Ag2SnSe3 has a band gap of 0.81 eV. Ag2BiO3 and AgScO2 have band gaps of 1.25 and 3.8 eV, respectively. CrAg(PS3)2 (E_g = 1.32 eV) is a semiconductor.